How wide is the band gap in AgCrSe2? It's 0.5 eV.

PbSeO3 is known to have a band gap of 3.17 eV.